Pt2Si2Y
Energy gap: 0 eV

Li2BaSiSe4
Energy gap: 2.47 eV